Mg2Ge
Gap: 0.54 eV

ZrGeTe
Gap: 0 eV

LaAl2Ge2
Gap: 0 eV

Sr2GeGa2S6O
Gap: 3.15 eV

CdGeP2
Gap: 1.8 eV

Cs4GeP4Se12
Gap: 2.0 eV

Nb2GeC
Gap: 0 eV

LiLa3GeS7
Gap: 3.02 eV

Li0.1Zn0.9Ge1.1Ga0.9N3
Gap: 3.1 eV

Cu0.735Ga0.71Ge0.285S2
Gap: 2.11 eV